For UIr2Si2, the band gap is zero.

Ca2Al3Si4 has a band gap of 0 eV. It is a metal.

LaN5Si3 has a 4.5 eV band gap.

The band gap in Al2(FeSi)3 amounts to about 0.18 eV.

Na2Ga2SiS6's band gap is 3.93 eV.

For Si2Sb2Te5, Eg = 0.62 eV.

The band gap of Cr5Si3 is 0 eV, as it is metallic.

Another example is AgYSiS4, with a band gap of 3.18 eV.

It takes 4.35 eV to lift an electron across the band gap of Sr2SiS4.

What is the band gap of ZrSiS? It has none, as it is a metal.